The accepted value for the band gap of potassium iodide is approximately 6.2 eV. Potassium bismuthate is characterized by a band gap of 2.04 eV. Eg(K2ZnSn2Se6) = 1.71 eV. KHgAs possesses a band gap of about 0.14 eV.